LiEuAsS3 is a semiconductor with a bandgap of 2.0 eV. Zr0.2Ti0.8S3 is a semiconductor whose bandgap is 1.19 eV.